Lithium aluminum selenide (LiAlSe2) is known to have an energy gap of 3.6 eV.

PtBiSe has an energy gap of 0 eV. It is a metal.